For Cu0.55Ag0.4InTe2, the bandgap is approximately 0.89 eV.

Cd0.2995Hg0.7005Te has a bandgap of 0.23 eV.

$E_g$(Zn0.88Mn0.12Te) = 2.32 eV.

Take the bandgap of PbTe0.55Se0.35S0.1 to be about 0.32 eV.

With a bandgap of 3.59 eV, CdMoTeO₆ is a wide-gap material.

For YbTe, the bandgap is 1.8 eV.

The valence and conduction bands of Sb1.97Cr0.03Te3 are separated by approximately 0.17 eV.

K₂Cd₂Te₃ has a bandgap of 1.93 eV.

TeY is metallic, so its bandgap is 0 eV.

The accepted value for the bandgap of Ca₂CdTeO₆ is 3.9 eV.